Take the bandgap of Ba4Hf1.056Zr2.944S12 to be 1.88 eV.

How wide is the bandgap in CuInS0.8Se1.2? It's 1.09 eV.

CrTa3S6 is a metal, with no bandgap.

Copper antimony disulfide (CuSbS2) is a semiconductor. Its bandgap is 1.5 eV.

What is the bandgap of tetraarsenic tetrasulfide? It is around 2.5 eV.

Ca2GeGa2S6O exhibits a bandgap of 3.15 eV.

Tl2Sn2S5's bandgap is 1.17 eV.

Take the bandgap of Zn3(PS4)2 to be 3.3 eV.

The valence and conduction bands of KInSn2S6 are separated by 2.17 eV.

Sn4Se3S has a bandgap of 0.94 eV.